compound	unit cell (experimental)
Sb4S5Cl2 (Pnma)	a = 10.63 Å, b = 9.489 Å, c = 11.143 Å, 25.54 Å³ per atom
Ge2Sb2Se4Te1 (P-3m1, film)	a = 4.08 Å, c = 16.08 Å
C20H8NiS12 (P-1)	14.08 Å³ per atom
Cr2Al (I4/mmm, powder, tetragonal MoSi2 type, 298 K)	a = 3 Å, c = 8.65 Å
TiSCl6O (P-1, 140 K)	a = 6.179 Å, b = 7.675 Å, c = 10.714 Å
ZnSO4 (Pnma)	a = 8.604 Å, b = 6.746 Å, c = 4.774 Å, 11.55 Å³ per atom
Ba3Y1.9985Lu1.9985Bi0.003O9 (R3)	a = 6.021 Å, c = 24.991 Å
PrIrP (I41md)	a = 4.069 Å, c = 14.206 Å